The conduction band of PbSnF4 lies about 3.5 eV above its valence band. The conduction band of K3AgSn3Se8 lies approximately 1.8 eV above its valence band. With a forbidden gap of 2.5 eV, Pb2.2Sn0.8O4 is a semiconductor. ZrSnS3 possesses a forbidden gap of around 1.16 eV. Take the forbidden gap of Cu2MnSnSe4 to be approximately 0.88 eV. Na2Ga2SnS6 is a semiconductor whose forbidden gap is 2.29 eV.